C₂₄H₅₆BiI₉N₄ is known to have a forbidden gap of 1.58 eV.

Ti₃GeC₂ has no forbidden gap: it is a metal.

Nb₂InC is a metal (E_g = 0 eV).

ThNi₂B₂C has no forbidden gap: it is a metal.

YCoC is a metal (E_g = 0 eV).

CeMo₂Si₂C is metallic, so its forbidden gap is 0 eV.